Rh2S3
Bandgap: 0.8 eV

Ce2Ge5Rh3
Bandgap: 0 eV

Rh3Bi14
Bandgap: 0 eV

B4Rh4Sm
Bandgap: 0 eV